Band gap
- Th3As4: 0.43 eV
- Ge12Pt4Th: 0 eV
- Sn3Th: 0 eV
- AlTh2: 0 eV